The band gap is 1.3 eV for Bi2S3, 2.0 eV for HgIn2S4, 1.68 eV for ZrS2 and 1.73 eV for Hf3SeS5.